Some typical values of the band-gap energy are 0.7 eV for In3As2P and 0 eV for NbP.